{"formula": "LiNbO3 (R3c, powder): Solubility limit of Na on the Li site of LiNbO3 in ceramics made at 1050 °C (Li0.96Na0.04NbO3); with more Na, a separate Na-rich rhombohedral phase forms across a miscibility gap", "source": "measured", "value [fraction of Li sites]": 0.04}